For HgCr2S4, $E_g$ = 1.4 eV. How wide is the band gap in PbCrO4? It's about 2.3 eV. The accepted value for the band gap of Ag2CrO4 is around 1.8 eV. For CrBr3, $E_g$ = 1.48 eV. For CuCr2S4, the band gap is zero. What is the band gap of CrFeAs? It has none, as it is a metal. Cr2B has a band gap of 0 eV. It is a metal. How wide is the band gap in CrAg(PS3)2? It's 1.32 eV. How wide is the band gap in CrNbO4? It's 2.39 eV. What is the band gap of Cr23C6? It has none, as it is a metal.